PdP2 is a semiconductor. Its bandgap is around 0.65 eV. LaPd2Ge2 is a metallic conductor, and has no bandgap. The bandgap of InPd is 0 eV, as it is metallic. Take the bandgap of Li2PdO3 to be approximately 2.29 eV. UPdIn is metallic, so its bandgap is 0 eV. AsPd5 is metallic, so its bandgap is 0 eV.